composition & method & unit cell \\
\hline
Sb4Te3 (R-3m, 293 K) & experiment & a = 4.275 Å, c = 83.564 Å, 31.50 Å³ per atom \\
Li2C2O4 (P21/c) & experiment & b = 5.156 Å \\